AgAlGeSe4's band gap is 2.02 eV.

For Cs2MnP2Se6, the band gap is 2.19 eV.